Bandgap
- Y3Ir: 0 eV
- Ir3Th7: 0 eV
- Mo7Ir3: 0 eV
- U3Ir: 0 eV
- Ir3La: 0 eV
- sodium iridate (Na2IrO3): 0.42 eV
- CeIr2B2: 0 eV
- Li2IrSi3: 0 eV
- LiGa2Ir: 0 eV
- IrSi3Th: 0 eV